Values from experiment

Ta2Mo2O11 (R-3m, powder): Pressure of the second crystallographic phase change on compressing Ta2Mo2O11 (after a first at 0.98 GPa), as suggested by Raman spectra (not confirmed by diffraction; new structure not given) by measurement -> value 5.51 GPa